Laboratory data

## V3Si (Pm-3n, 723 K): Maximum solid solubility of Zn in A15 V3Si at 450 °C, as Zn's atomic percent in the phase (the site that Zn takes is not stated)
Measured results
value: 4.8 at.%

## PtS (P42/mmc, 1373 K): Solubility limit of Ni substituting for Pt in Pd-free PtS (cooperite) equilibrated at 1100 °C, as the maximum Ni content in atomic per cent (a phase-equilibrium limit, not a mixing enthalpy)
Measured results
value: 2.7 at.%

## TiAl2 (I41/amd, polycrystal): Solubility limit of Zr in TiAl2 at 1000 °C, as Zr's share of all atoms
Measured results
value: 12 at.%

## Te (P3221): Solid solubility of Sb in trigonal tellurium: average Sb content dissolved in the Te lattice when 2 at.% Sb is added, the excess separating as Sb2Te3
Measured results
value: 0.03 at.%

## Mn5Si3 (P63/mcm, 295 K): Share of the 6g metal sites occupied by Fe in Mn3Fe2Si3 (40% of Mn replaced by Fe; a random distribution would give 40%)
Measured results
value: 15.6 at.%

## Ta2Co (I4/mcm, polycrystal, 1473 K): Solid solubility limit of Ti in Ta2Co at 1200 °C, as Ti's share of all atoms in the Ta2Co phase (Ti replaces Ta)
Measured results
value: 12 at.%